| composition | standard entropy [J/(mol K)], measured |
|---|---|
| SiO2 (P3121, 298.15 K) | 41.49 |
| MgH8SO8 (P21/c, powder, 298.15 K) | 254.5 |
| Yb2O3 (Ia-3, 298 K) | 133.1 |
| CrCl3 (C2/m, 298.15 K) | 122.9 |
| FeClO (Pmmn, powder, 298.15 K) | 82.56 |
| Bi4Te5 (P-3m1, 298 K) | 469.7 |
| CdCO3 (R-3c, 298.15 K) | 103.9 |
| GeBi2Te4 (R-3m, polycrystal, 298 K) | 354 |
| Gd(HO)3 (P63/m, 298.15 K) | 126.6 |
| BaMoO3 (Pm-3m, powder, cubic perovskite, 298 K) | 111.3 |
| Ca2SiO4 (Pnma, 298.15 K) | 120.5 |
| MnSe (Fm-3m, 298.15 K) | 90.8 |
| MgO (Fm-3m, 298.15 K) | 27 |
| MgSb2H24O18 (P3, powder, brandholzite (trigonal), 298 K) | 571 |
| Tb (P63/mmc, 298.15 K) | 73.2 |
| C3H12BN (R3m, 298.15 K) | 169.6 |
| Ga2O3 (C2/m, 298.15 K) | 85 |
| Ag7AsS6 (P213, 298 K) | 594 |
| Na2MoO4 (Fd-3m, 298.15 K) | 159.7 |
| Mn2P (P-62m, 298.15 K) | 91.02 |
| ZnSO4 (Pnma, 298.15 K) | 110.5 |
| B4C (R-3m, 298.15 K) | 27.07 |
| BaH2I2O7 (C2/c, 298 K) | 297.1 |
| CaMoO4 (I41/a, 298.15 K) | 122 |